Cs2SnI3Br3 exhibits a band gap of 1.43 eV. Ga2SnTa5 is metallic, so its band gap is 0 eV. It takes around 2.55 eV to lift an electron across the band gap of Ga4SnSe7. It takes 1.8 eV to lift an electron across the band gap of Cu2BaSnSeS3. SnMo6S8 is a metal, with no band gap. K2ZnSn2Se6 is known to have a band gap of 1.71 eV. It takes 1.82 eV to lift an electron across the band gap of TiSnO3. The valence and conduction bands of Ag2SnSe3 are separated by 0.81 eV. E_g(Cs2SnI0.43Cl5.57) = 3.32 eV. What is the band gap of Cs2SnP2Se6? It is about 2.06 eV.